La2CuSbS5
Band gap: 2.06 eV

CaCe2S4
Band gap: 2.15 eV

CuBS2
Band gap: 3.61 eV

ScCuS2
Band gap: 2.05 eV

KBi3S5
Band gap: 1.26 eV

Ag2ZnSiS4
Band gap: 3.28 eV